B4Rh4Sm
Band gap: 0 eV

RhP
Band gap: 0 eV